Table 1. Band-gap energy of some solids
Material	E_g (eV)
BaCr2As2	0
Nb2AsC	0
Pb9As4S15	1.6
RuAs2	0.8
CaCsFe4As4	0
YbAs	0
In0.99Ga0.01As	0.41
Ca2CdAs2	1.0
La5As2S9Cl3	2.87
As0.41P0.59	0.19